Ho4O4Se3 ($E_g$ = 1.34 eV) is a semiconductor.

The bandgap in Sr2Cu(ClO)2 amounts to 2.0 eV.

Hg2Ta2O7 is a semiconductor with a bandgap of approximately 1.8 eV.

AlPO4's bandgap is 8.1 eV.

How wide is the bandgap in ZnSb2O6? It's 3.38 eV.

NaVO3 is a wide-gap material whose bandgap is 3.1 eV.